Cs2Sn2Br3I3 ($E_g$ = 1.56 eV) is a semiconductor. Cs2SnI3Br3 ($E_g$ = 1.43 eV) is a semiconductor.